## K2FeCu(CN)6 (P-1, powder): Electrode potential for taking potassium out of triclinic K2Cu[Fe(CN)6] (making K vacancies, with Fe2+ oxidised to Fe3+), against the standard hydrogen electrode in aqueous 0.5 M K2SO4; more positive means K is harder to remove. It is read halfway through charging (about 0.5 K removed per formula) on a flat two-phase plateau that ends at vacancy-ordered orthorhombic KCu[Fe(CN)6], so it is an average over removing one K per formula, not the value for an isolated vacancy
Experimental results
value: 0.949 V vs SHE